Ba3Ta2Se9's band gap is about 1.6 eV. For Ba2TeO, E_g = 2.93 eV. Ba3Ge2O4Te3 is characterized by a band gap of approximately 2.08 eV. What is the band gap of BaZr0.999Bi0.001O3? It is approximately 4.9 eV. Barium bismuth niobate is a wide-gap material with a band gap of about 3.3 eV. E_g(Ba(CuSe)2) = 1.63 eV.